LaI3 is characterized by a bandgap of 3.3 eV.

The bandgap is 1.4 eV in Ag5IO6, against 0.14 eV in BiI.

CsAu(IO3)4's bandgap is 2.6 eV.

How wide is the bandgap in Hg3S2I2? It's approximately 2.25 eV.

The accepted value for the bandgap of InI3 (P21/c) is about 2.71 eV.

It takes about 1.2 eV to lift an electron across the bandgap of RhI3.

HgI ($E_g$ = 2.37 eV) is a semiconductor.

TlI ($E_g$ = 2.8 eV) is a semiconductor.

CsI3's bandgap is around 1.79 eV.